Laboratory data

| formula | value [nominal Ti fraction of the V sites], experimental |
|---|---|
| VTe2 (P-3m1, polycrystal): Nominal Ti fraction x in V1-xTixTe2 at and above which the resistivity anomaly of the monoclinic charge-density-wave distortion is no longer seen, so that the trigonal 1T structure stays stable down to the lowest temperature measured | 0.3 |